Measured properties

Al2O3 (R-3c): Largest principal g factor, with the field along the O-O axis (crystal a axis), of the spin-1/2 oxygen interstitial with one trapped hole in corundum (an O2- superoxide dumbbell on one oxygen site; a free electron has 2.0023) | experimental | value 2.0459 g factor (dimensionless)